{"formula": "Ba3NdRu2O9 (P63/mmc, 6-layer polytype, powder)", "source": "experimental", "unit cell": "a = 5.932 Å, c = 14.759 Å"}
{"formula": "GdRh3C0.25B0.75 (Pm-3m, cubic perovskite, 13 K)", "source": "experimental", "unit cell": "a = 4.159 Å"}
{"formula": "Sm4Co2InGe4 (C2/m, 173 K)", "source": "experimental", "unit cell": "a = 15.634 Å, b = 4.272 Å, c = 7.113 Å"}
{"formula": "C13H8S (P21/c, 296 K)", "source": "experimental", "unit cell": "10.47 Å³ per atom"}
{"formula": "Ba2Cd2Sb3 (C2/m, 170 K)", "source": "experimental", "unit cell": "a = 18.072 Å, b = 4.824 Å, c = 13.403 Å"}
{"formula": "K2UCu3S5 (Cmcm, 153 K)", "source": "experimental", "unit cell": "a = 3.937 Å, b = 13.813 Å, c = 17.5 Å, 21.63 Å³ per atom"}
{"formula": "CdSbS2Br (C2/m, 293.15 K)", "source": "experimental", "unit cell": "a = 12.938 Å"}
{"formula": "Cr3Ga (Pm-3n)", "source": "experimental", "unit cell": "a = 4.652 Å, 12.58 Å³ per atom"}
{"formula": "FeRu (P63/mmc)", "source": "experimental", "unit cell": "a = 2.633 Å"}
{"formula": "K3CeP2O8 (P21/m)", "source": "experimental", "unit cell": "14.57 Å³ per atom"}
{"formula": "Pr(OH)3 (P63/m)", "source": "experimental", "unit cell": "a = 6.456 Å, c = 3.769 Å"}
{"formula": "FeUO4 (Pbcn, powder)", "source": "experimental", "unit cell": "c = 5.107 Å"}
{"formula": "Nd2Au5F21 (P41212)", "source": "experimental", "unit cell": "a = 8.27 Å, c = 25.792 Å, 15.75 Å³ per atom"}
{"formula": "AsS (P21/c, 296 K)", "source": "experimental", "unit cell": "24.90 Å³ per atom"}
{"formula": "YN (Fm-3m, powder)", "source": "experimental", "unit cell": "a = 4.894 Å"}
{"formula": "SnH10C6S2N2 (Pbcn, 174 K)", "source": "experimental", "unit cell": "a = 14.449 Å, b = 5.553 Å, c = 12.66 Å, 12.09 Å³ per atom"}
{"formula": "B6H6NO6 (P21/c)", "source": "experimental", "unit cell": "9.01 Å³ per atom"}
{"formula": "PdBi2 (I4/mmm, body-centred tetragonal beta phase)", "source": "experimental", "unit cell": "a = 3.362 Å, c = 12.983 Å"}
{"formula": "K5P2Au (P63/mmc)", "source": "experimental", "unit cell": "a = 5.636 Å, c = 18.716 Å, 32.18 Å³ per atom"}
{"formula": "Mn2FeSbO6 (P21/c)", "source": "experimental", "unit cell": "a = 5.234 Å, b = 5.389 Å"}
{"formula": "Sr2MnClO3 (P4/nmm)", "source": "experimental", "unit cell": "a = 3.842 Å, c = 14.737 Å, 15.54 Å³ per atom"}
{"formula": "V2H2O5 (C2/m, nanostructure)", "source": "experimental", "unit cell": "a = 12.208 Å, b = 2.997 Å, c = 4.84 Å"}
{"formula": "Lu2CBr2 (R-3m, 3-layer polytype)", "source": "experimental", "unit cell": "a = 3.666 Å, c = 28.799 Å"}
{"formula": "C24H19 (P-1, 173 K)", "source": "experimental", "unit cell": "9.86 Å³ per atom"}
{"formula": "Dy2Ge2O7 (P41212, powder)", "source": "experimental", "unit cell": "c = 12.399 Å"}
{"formula": "EuCo2As2 (I4/mmm, ThCr2Si2-type tetragonal, 300 K)", "source": "experimental", "unit cell": "c = 11.306 Å"}
{"formula": "BaGe6 (Cmcm, powder, 293 K)", "source": "experimental", "unit cell": "a = 4.769 Å, b = 10.777 Å, c = 12.385 Å"}
{"formula": "CeTe (Fm-3m)", "source": "experimental", "unit cell": "a = 6.346 Å, 31.95 Å³ per atom"}
{"formula": "SrPbO3 (Pnma, powder)", "source": "experimental", "unit cell": "b = 8.329 Å"}
{"formula": "TaIrTe4 (Pmn21)", "source": "experimental", "unit cell": "a = 3.8 Å, b = 12.47 Å, c = 13.24 Å"}
{"formula": "Tb2Be2SiO7 (P-421m, powder, 295 K)", "source": "experimental", "unit cell": "c = 4.78 Å"}
{"formula": "KCO2N5 (P21/c, 200 K)", "source": "experimental", "unit cell": "13.94 Å³ per atom"}